Table 1. Forbidden gap of some solids
Material	$E_g$ (eV)
LiIn(IO3)4	4.27
Ti0.9532V0.0468O2	3.12
Ti4Co2O	0
calcium stannate (CaSnO3)	4.4
Pb3Nb2O8	2.72
Fe1.4Ga0.6O3	2.46
Ba2InO3F	4.28
PbTa4O11	3.8
nickel orthovanadate (Ni3V2O8)	2.29
ferrous chromite	2.5